The band gap is 1.5 eV for cesium hexaiodotellurate (Cs₂TeI₆), 5.9 eV for sodium iodide (NaI), 2.08 eV for arsenic(III) iodide, 1.97 eV for BaPd(IO₃)₄, 0.26 eV for (TaSe₄)₂I and 2.45 eV for AgBr0.75I0.25.